Table 9. Gap of some solids
Material	$E_g$ (eV)
NaH4C3N3O4	5.06
Mg2CoH5	2.0
C14H14N2O2	2.5
TiH2	0
Ba1.764H2.529I	3.1
Na2FeH4C5(N2O)3	2.45